Some typical values of the bandgap are 0 eV for Ag0.25Zn0.75 and 1.35 eV for ZnSc2Se4.